The conduction band of lanthanum tantalum oxynitride lies about 2.0 eV above its valence band.

The valence and conduction bands of La3TaO7 are separated by around 4.6 eV.

The bandgap of Cu2OSeO3 is approximately 2.5 eV.

The conduction band of Sr0.97La0.03TiO3 lies around 3.12 eV above its valence band.

CrFeO3 has a 1.67 eV bandgap.

What is the bandgap of AgSbO3 (ilmenite)? It is 2.4 eV.